Laboratory data

By experiment, one obtains for Ba3AlP3 (Cmce, 200 K) a unit cell of a = 19.357 Å, b = 6.743 Å, c = 12.971 Å, 30.23 Å³ per atom.
Measurements on KYbS2 (R-3m) yield a unit cell of c = 21.81 Å.
By experiment, one obtains for ErFe10V2 (I4/mmm) a unit cell of a = 8.451 Å, c = 4.754 Å.
Measurements on NH4CdC6PO5 (P21/c, 293 K) yield a unit cell of 10.92 Å³ per atom.